AuTeI has a 0.9 eV energy gap.

RbAu(IO3)4 is known to have an energy gap of around 2.5 eV.

Cs2Au2I6 is known to have an energy gap of 1.31 eV.

The energy gap of Au2Bi is 0 eV, as it is metallic.

The energy gap in Tl2Au4S3 amounts to 1.63 eV.

Ce3Sb4Au3 has a 0.07 eV energy gap.

UAu2In is metallic, so its energy gap is 0 eV.

Au5Ba has an energy gap of 0 eV. It is a metal.

CrAsRh is metallic, so its energy gap is 0 eV.

LaRu2As2 has an energy gap of 0 eV. It is a metal.